Another example is vanadium dioxide, with a band gap of 0.65 eV.

Cerium vanadate (CeVO4) (Eg = 1.8 eV) is a semiconductor.

Potassium trivanadate exhibits a band gap of 1.91 eV.

V5Ge3 is a metal (Eg = 0 eV).